Q: What hole mobility has been measured for Sb1.90In0.10Te3 (R-3m, 3.8e+19 carriers per cm³, Hall, 300 K)?
A: 182 cm²/(V s).

Q: What hole mobility has been measured for Zn3As2 (I41/acd, 295 K)?
A: 10 cm²/(V s).

Task: give the experimental result for Re0.99W0.01STe (F-43m, 4.6e+19 carriers per cm³, Hall, 300 K).
Answer: hole mobility 76 cm²/(V s)

Task: give the experimental result for Cs2AgBiBr6 (Fm-3m, 1.2e+10 carriers per cm³, Hall, 295 K).
Answer: hole mobility 2.36 cm²/(V s)